LaMgNi₄ has a gap of 0 eV. It is a metal. LaNi₂Cu₃ has a gap of 0 eV. It is a metal. MgNi₃C has a gap of 0 eV. It is a metal. TlNi₂S₂ is a metallic conductor, and has no gap. The conduction band of NiOOH lies 1.75 eV above its valence band. For NiS₂, $E_g$ = 0.27 eV.